Ta7Fe3B8 is a metallic conductor, and has no energy gap.

For CuB2O4, the energy gap is 4.0 eV.

The energy gap of Mn3B4 is 0 eV, as it is metallic.

For LaNiBN, the energy gap is zero.

The energy gap of Ba2Mg(BO2)6 is 6.97 eV.

Ru7B3 is a metal (Eg = 0 eV).

B2O3 is an insulator. Its energy gap is about 9.0 eV.

LaB4 is a metallic conductor, and has no energy gap.

What is the energy gap of BAs? It is around 1.82 eV.

How wide is the energy gap in B2S3? It's 3.7 eV.